Experimental results

composition & method & value [wt% Ta] \\
\hline
Hf (P63/mmc, polycrystal): Solubility limit of Ta in hcp (alpha) Hf at the monotectoid temperature of 1050 degC, given as the Hf-rich end of the monotectoid isotherm & experiment & 5.5 \\